compound, source, unit cell
"B2Pb4O7 (Aea2, 296 K)", measured, "a = 15.46 Å, b = 10.8 Å, c = 9.95 Å, 16.0 Å³ per atom"
"Tb2Ni2Ga (Immm, polycrystal)", measured, a = 4.18 Å
"EuH12Br3O6 (P2/c, 293 K)", measured, 12.5 Å³ per atom
Ba0.6Sr0.4MoO4 (I41/a), measured, a = 5.5 Å